Reported measurements

Experiments find that HfCo3B2 (P6/mmm) has a unit cell of a = 4.84 Å, c = 3.036 Å, 10.27 Å³ per atom.